Experimental results

Q: What unit cell has been measured for LaAlO3 (Pm-3m)?
A: a = 3.812 Å, 11.08 Å³ per atom.